Another example is Ba4SiSb2Se11, with a band gap of around 1.43 eV. The conduction band of K4GeSe4 lies approximately 2.46 eV above its valence band. Take the band gap of BaTiSe3 to be 0.2 eV. LaS0.813Se0.187F (Eg = 2.53 eV) is a semiconductor. Pb2TiOF(SeO3)2Cl is a wide-gap material with a band gap of 3.34 eV. Take the band gap of K4Hf3Se14 to be 2.02 eV. What is the band gap of Pb0.88Ge0.12Se? It is around 0.28 eV. GeSe is characterized by a band gap of 1.16 eV. How wide is the band gap in Rb2Cd(SeO3)2? It's about 4.75 eV. Another example is Sb2Se3, with a band gap of about 1.2 eV.